The band gap is 2.35 eV for BaSn2S5, 3.4 eV for Ba0.5Sr0.5Nb2O6, 2.31 eV for Ba8Sn4S15, 0 eV for BaPt4Ge12, 0 eV for BaCu13 and 4.4 eV for Ba3Zn6(TeO6)(Si2O7)2.